TlInSe2 has a 1.21 eV band gap. Ga1.2In0.8O3 is a wide-gap material. Its band gap is approximately 3.82 eV. The band gap in Ag2In2GeSe6 amounts to 1.55 eV. Another example is ZnIn2S4 (hexagonal), with a band gap of about 2.29 eV.